| Compound | Eg (eV) |
|---|---|
| NdCuTeO | 2.26 |
| Cu0.665Ga0.635Ge0.36S2 | 2.28 |
| Ti0.99Cu0.01O2 | 3.08 |
| Cu2HgSnS4 | 0.9 |
| Ca2CuO3 | 1.7 |
| Cu3Pd | 0 |
| Cu2BaSnSe3S | 1.55 |
| CuAuSe4 | 0.52 |
| CuAlGaO4 | 1.87 |
| CuSm3GeS7 | 2.29 |